Cu₇GeSe₅I is known to have a band gap of 1.37 eV.

Cu1.95Zn1.00Ge0.37Si0.64Se4 has a wider band gap (1.78 eV) than Nb₈Cu₂O₂₁ (1.65 eV).

Ba₂ZnCu₂(SeO)₂ (Eg = 2.22 eV) is a semiconductor.

The accepted value for the band gap of Ti0.99Cu0.01O2 is 3.08 eV.

LiCu₃TiSe₄ is known to have a band gap of about 1.86 eV.

For YCuTe₂, the band gap is around 0.6 eV.

Cu0.8Ni0.2 is a metal, with no band gap.

The band gap of CuSnCrS₄ is 0.9 eV.

For Cu3NbS3.2Se0.8, the band gap is 2.43 eV.